Bandgap
- Sr3SiO: 0.84 eV
- strontium gallate: 4.7 eV
- Li2SrTa2O7: 3.9 eV
- Sr(ZnN)2: 1.6 eV
- Sr2TaInO6: 3.84 eV
- SrPd3O4: 0.22 eV
- strontium: 0 eV
- Sr2FeGe2S6O: 2.24 eV
- strontium hafnium oxide: 6.1 eV
- SrPd2Sb2: 0 eV